| Material | $E_g$ (eV) |
|---|---|
| CsPbBr2.1Cl0.9 | 2.47 |
| CsPb2Cl1.77Br3.23 | 3.91 |